For ScS, the energy gap is zero. ZrS is a metal, with no energy gap. The accepted value for the energy gap of CsBa2SnS4Cl is approximately 2.6 eV. Take the energy gap of CdSnSBr2 to be 2.72 eV.